| formula | value [A], experimental |
|---|---|
| YVO4 (I41/amd): Lattice constant a of scheelite-type YVO4 (I41/a), formed from the zircon type (I41/amd) by compression and retained on release of pressure | 5.04 |
| LiCaMgSiN3 (C2/m): Lengthening of the shortest site-averaged (Ca,Sr)-N bond (2.494 A without Sr) when 6% of the Ca is replaced by Sr (positive means longer) | 0.014 |
| SnSe2 (P-3m1, powder): Lattice constant c under 10.0 GPa of hydrostatic pressure, down from 6.13 A at zero pressure | 5.55 |
| CdTe (F-43m): Cubic lattice constant of rocksalt CdTe just above the zinc blende to rocksalt transition (about 32 kbar), against 6.33 A for zinc blende near the same pressure and 6.48 A at ambient pressure | 5.96 |
| NbN (P63mc, powder): Lattice constant a of NbN in the hexagonal epsilon phase (P63/mmc, four formula units per cell) at ambient conditions; the value of that phase itself, not a difference from wurtzite | 2.9599 |
| B2O3 (P3121): Mean B-O bond length after the change from B2O3-I (P3121, three-coordinate boron) to B2O3-II (Cmc21, four-coordinate boron); it lengthens from 1.372 A in B2O3-I | 1.475 |
| Bi2TeSe2 (R-3m, powder): Lattice constant a (hexagonal axes) of rhombohedral Bi2Se2Te compressed to 10.7 GPa, where the monoclinic C2/m phase first appears | 3.9983 |
| P (R-3m, 295 K): Hexagonal stacking-axis lattice constant c of A7 phosphorus under 5.37 GPa of pressure at room temperature, measured on decompression (smaller than the 9.010 A at 3.0 GPa) | 8.81 |
| AlN (P63mc, film, 295 K): Cr-N nearest-neighbour bond length (approximate) of Cr on the Al site in wurtzite AlN at room temperature, nearly isotropic and with no clear dependence on Cr content up to 12% | 1.98 |
| FeTe (P63/mmc, powder, 80 K): Lattice constant a of the tetragonal PbO-type (P4/nmm) form of FeTe, composition Fe1.076Te, at 80 K (the value itself, not a difference from the NiAs-type form) | 3.8123 |
| TaPbSe2 (P-6m2, powder, 295 K): Lattice constant a (absolute value, not a change) of P-6m2 PbTaSe2 under a pressure of 0.06 GPa at room temperature, below its structural transition | 3.43 |
| Bi2TeSe2 (R-3m, powder): lattice constant c (hexagonal axes) of the R-3m phase compressed to 6.8 GPa (29.1356 A at 0.4 GPa) | 27.749 |
| Y (Im-3m): Lattice constant b (the short axis) of the Fddd phase of yttrium (oF16, 16 atoms per cell), measured under 102 GPa | 2.791 |
| P (R-3m, 298 K): Shortest P-P distance between adjacent layers of A7 phosphorus under 9.72 GPa of hydrostatic pressure at 298 K (down from 2.6198 A at 6.05 GPa) | 2.5658 |
| WO3 (P21/c, 1100 K): Lattice constant a of the tetragonal P4/ncc phase of WO3 at 1100 K | 5.2885 |
| K (Im-3m): Cubic lattice constant of fcc potassium at 12 GPa, at the bcc-to-fcc transition; bcc potassium at the same pressure has a = 4.130 A | 5.159 |